Reported measurements

Measurements on Mo0.91W0.09Te2 (P21/m, monoclinic 1T', 300 K) yield a unit cell of a = 6.329 Å, b = 3.479 Å, c = 13.933 Å.
By experiment, one obtains for GaFe3Te2 (P63/mmc) a unit cell of a = 4.077 Å, c = 16.088 Å.
By experiment, one obtains for MnAgI4O12 (P-1, 293 K) a unit cell of 14.87 Å³ per atom.
Measurements on Na3SbS4 (I-43m, powder) yield a unit cell of a = 7.191 Å.
By experiment, one obtains for HoP5O14 (Pnma) a unit cell of a = 8.72 Å, b = 12.71 Å, c = 8.926 Å, 12.37 Å³ per atom.
By experiment, one obtains for Ni0.87Cu0.13 (Fm-3m, film) a unit cell of a = 3.534 Å.
Measurements on SmSnPd (Pnma) yield a unit cell of a = 7.325 Å, b = 4.636 Å, c = 7.945 Å, 22.48 Å³ per atom.
Measurements on Ca0.5Sr0.5TiGeO5 (P21/c, 298 K) yield a unit cell of a = 6.71 Å.
Measurements on Ba2Si3O8 (P21) yield a unit cell of 15.67 Å³ per atom.
By experiment, one obtains for TaN (Fm-3m, film) a unit cell of a = 4.38 Å.
Measurements on Nb5Si3 (I4/mcm) yield a unit cell of a = 10.018 Å, c = 5.072 Å, 15.91 Å³ per atom.
By experiment, one obtains for Nb2H8C6Cl8O5 (P-1, 173 K) a unit cell of 16.20 Å³ per atom.
Measurements on Cs5V3S16O3 (P21/c, 153 K) yield a unit cell of 26.50 Å³ per atom.
Measurements on Ca2AuN (Cmcm) yield a unit cell of a = 3.581 Å, b = 18.064 Å, c = 4.919 Å, 19.89 Å³ per atom.
Measurements on Na2.5Zr2Si1.5P1.5O12 (R-3c, powder, rhombohedral NASICON, hexagonal setting, 298 K) yield a unit cell of a = 8.992 Å, c = 22.998 Å.
By experiment, one obtains for MgB2 (P6/mmm, hexagonal AlB2-type, 300 K) a unit cell of a = 3.085 Å, c = 3.522 Å.
By experiment, one obtains for Ge0.8Sn0.2Sb6Te10 (R-3m) a unit cell of a = 4.274 Å, c = 102.19 Å.
Measurements on HfCo2Sn (Fm-3m, polycrystal) yield a unit cell of a = 6.216 Å.
By experiment, one obtains for TiN (Fm-3m) a unit cell of a = 4.4 Å, 10.65 Å³ per atom.
By experiment, one obtains for SmZnSbO (P4/nmm, powder, 293 K) a unit cell of a = 4.128 Å.
Measurements on Ti4MoSiB2 (I4/mcm, powder, tetragonal T2 (Mo5SiB2 type), out-of-plane ordered) yield a unit cell of a = 6.07 Å, c = 11.37 Å.
Measurements on KPrTe2 (R-3m) yield a unit cell of c = 24.398 Å.
By experiment, one obtains for ZnH8C6N4Cl2 (P212121, 293 K) a unit cell of a = 7.978 Å, b = 11.379 Å, c = 12.087 Å, 13.06 Å³ per atom.
By experiment, one obtains for Mn0.192Fe1.808AlB2 (Cmmm) a unit cell of a = 2.927 Å, b = 11.029 Å, c = 2.878 Å.
Measurements on AgC3N4H6Cl (Pnma, 100 K) yield a unit cell of a = 6.99 Å, b = 6.334 Å, c = 15.124 Å, 11.16 Å³ per atom.
By experiment, one obtains for CsUVO6 (P21/c) a unit cell of 17.31 Å³ per atom.
By experiment, one obtains for TiO2 (I41/amd) a unit cell of a = 3.784 Å, c = 9.514 Å, 11.36 Å³ per atom.
By experiment, one obtains for C4H5F3O3 (P-1, 100 K) a unit cell of a = 5.863 Å, b = 5.987 Å, c = 9.609 Å.
Measurements on TlFeSe2 (C2/m, powder) yield a unit cell of a = 11.968 Å, b = 5.48 Å, c = 7.095 Å.
By experiment, one obtains for BiFe0.99954Li0.00046O3 (R3c, nanostructure, 295 K) a unit cell of a = 5.561 Å, c = 13.803 Å.
Measurements on AuCl3 (P21/c) yield a unit cell of a = 6.57 Å, b = 11.04 Å, c = 6.44 Å.
By experiment, one obtains for LiNi0.6Co0.2Mn0.2O2 (R-3m, powder, layered alpha-NaFeO2 type, hexagonal setting) a unit cell of a = 2.865 Å, c = 14.206 Å.